Vanadium dioxide has a band gap of approximately 0.65 eV.

TmV2BiO8's band gap is approximately 2.61 eV.